The gap of ScCuCa0.03O2 is around 3.9 eV. Bi₄O₇ is a semiconductor. Its gap is approximately 1.82 eV. For Ti0.9688V0.0312O2, the gap is around 3.22 eV. Lanthanum sesquioxide (La₂O₃) (Eg = 6.0 eV) is an insulator. NaEr(MoO₄)₂ is a wide-gap material whose gap is 3.69 eV. Potassium trivanadate exhibits a gap of around 1.91 eV. It takes approximately 2.3 eV to lift an electron across the gap of lithium platinate. Lead bismuth niobate (PbBi₂Nb₂O₉) has a gap of 2.88 eV. Cobalt titanate is a semiconductor. Its gap is about 2.25 eV. The accepted value for the gap of potassium metavanadate is around 3.1 eV.